Some typical values of the bandgap are 0 eV for CeNiGe₃, 0 eV for LaNiO₃, 0 eV for LaNi₂P₂ and 3.76 eV for Sr2Ni0.8Zn0.2TeO6.